The energy gap in RhAsSb amounts to approximately 0.4 eV.

TmNiSb is characterized by an energy gap of approximately 0.26 eV.

Na2CuSbS3 is a semiconductor with an energy gap of about 1.8 eV.

Consider Ba2As1.25Sb0.75S5, which has an energy gap of 1.82 eV.